CePt4Ge12 has a band gap of 0 eV. It is a metal. CeRh3C is a metallic conductor, and has no band gap. CeFe9Si4 has no band gap: it is a metal. Ce2SiS5 (E_g = 2.34 eV) is a semiconductor. For CeO2, the band gap is 3.2 eV. For Ce5Rh4, the band gap is zero.